Measured properties

formula	unit cell (lab-measured)
Ca4LaB3O10 (Cm)	13.01 Å³ per atom
Bi1.8Gd0.2Te3 (R-3m, doped, rhombohedral Bi2Te3 type (hexagonal axes))	c = 30.48 Å
C10H24N2NiO6 (C2, 150 K)	a = 9.85 Å, b = 6.428 Å, c = 13.097 Å
NaS (R-3m)	a = 4.463 Å, c = 9.124 Å, 26.23 Å³ per atom
Ge3SbInTe6 (R-3m, 33-layer polytype)	a = 4.198 Å, c = 62.162 Å
ZrCoNi (Fd-3m)	a = 6.949 Å
C11H4F4I2 (P-1, 296 K)	14.97 Å³ per atom
K3NaCr2O8 (P-3m1)	a = 5.857 Å, c = 7.521 Å, 15.96 Å³ per atom
Ni3In2Se2 (R-3m, 293 K)	a = 5.414 Å, c = 14.202 Å
KGa2NiP3H4O14 (C2/c, 150 K)	11.28 Å³ per atom
Ca0.6Sr0.4TiGeO5 (P21/c, 298 K)	a = 6.699 Å
CoC2O12N12H14 (P-1, 173 K)	9.29 Å³ per atom
Rb (Im-3m, 77 K)	a = 5.612 Å, 88.37 Å³ per atom
RuP4 (P-1)	a = 4.713 Å
Na4SnSe4 (P-421c, 296 K)	c = 7.266 Å
Na2MgB4H20N4 (I41/a, 298 K)	a = 9.411 Å, c = 12.713 Å, 9.08 Å³ per atom